HgEuSnS4 is characterized by an energy gap of around 2.14 eV.

EuZn2Sb2 exhibits an energy gap of 0.45 eV.

Ba1.9Eu0.1MgSi2O7 has a 6.89 eV energy gap.

With an energy gap of around 1.12 eV, Eu(ZnAs)2 is a semiconductor.

It takes around 1.65 eV to lift an electron across the energy gap of europium(II) sulfide.

EuRhIn has no energy gap: it is a metal.

It takes 1.93 eV to lift an electron across the energy gap of EuErCuS3.

Cesium europium trichloride (CsEuCl3) has an energy gap of 2.91 eV.

RbEuAsS3 is known to have an energy gap of around 2.0 eV.

Europium is a metal (E_g = 0 eV).